In the laboratory, Cu2O (Pn-3m, (111) face, 90 K) shows an ionisation energy of 5.78 eV.